Table 3. Bandgap of some solids
Material	E_g (eV)
lithium gallate	5.6
CuGaSnSe₄	1.42
In0.99Ga0.01As	0.41
AgGaSnSe₄	1.7
Zn0.25Mn0.75Ga2Se4	2.52
chromium gallium carbide	0
In0.91Ga0.09As	0.47
GaAs0.2Sb0.8	0.68
Zn0.9Ge0.9Ga0.2N2	3.05
Ga1.04In0.96P2	1.9